| Compound | Band-gap energy (eV) |
|---|---|
| Cu₂CeSe₃ | 0.22 |
| copper germanium selenide | 0.78 |
| Li₂BaSiSe₄ | 2.47 |
| bismuth selenobromide (BiSeBr) | 1.5 |